Cd3As1.32P0.68 is characterized by a band gap of approximately 0.23 eV. CrAsRh is a metallic conductor, and has no band gap. Take the band gap of Ba2As2S4.8Se0.2 to be approximately 1.92 eV. For PrZnAsO, the band gap is 1.9 eV. CsFe2As2 is a metal (E_g = 0 eV). For In3As1.989P1.011, the band gap is around 0.7 eV. E_g(AsSBr) = 2.5 eV. RuAsS's band gap is 1.2 eV. For RhAs2, E_g = 1.15 eV. Pb2As2S5 is a semiconductor with a band gap of around 1.64 eV.